Forbidden gap
- Bi2Ti2O7: 3.0 eV
- Y2O3: 5.6 eV
- CeVO4: 1.8 eV
- C24H26N2O2S2: 2.74 eV
- Nb2Sn2O7: 2.3 eV
- FeNb2O6: 2.08 eV
- Ba2MgMoO6: 2.7 eV
- LiBi4Nb3O14: 3.0 eV
- YFeO3: 2.6 eV
- GdMnO3: 1.2 eV